Measurements on WB (Cmcm) yield a unit cell of a = 3.135 Å, b = 8.454 Å, c = 3.066 Å. Measurements on Zr0.5Ta0.5B (Pnma) yield a unit cell of a = 6.274 Å, b = 3.164 Å, c = 4.781 Å. By experiment, one obtains for Ca2CoWO6 (P21/c, powder) a unit cell of a = 5.425 Å. Measurements on H9C4SClO2 (P21/c, 130 K) yield a unit cell of 10.38 Å³ per atom. Measurements on Ba2CdSe3 (Pnma) yield a unit cell of a = 9.225 Å, b = 4.482 Å, c = 17.871 Å, 30.79 Å³ per atom. By experiment, one obtains for K2Pd3Se4 (Fddd, powder) a unit cell of c = 6.317 Å. Measurements on Er3CoGaS7 (P63, powder) yield a unit cell of a = 9.471 Å. By experiment, one obtains for H3C5BrO2 (Pna21, 173 K) a unit cell of a = 10.664 Å, b = 13.107 Å, c = 3.934 Å, 12.50 Å³ per atom. Measurements on Te2Pb3Br2O6 (C2/m, 296 K) yield a unit cell of 19.83 Å³ per atom. By experiment, one obtains for La2PdGe6 (Cmce, polycrystal) a unit cell of a = 8.43 Å, b = 8.218 Å, c = 22.192 Å. By experiment, one obtains for AlVCo2 (Fm-3m) a unit cell of a = 5.77 Å. By experiment, one obtains for DyVO4 (I41/amd, powder) a unit cell of a = 7.148 Å, c = 6.308 Å.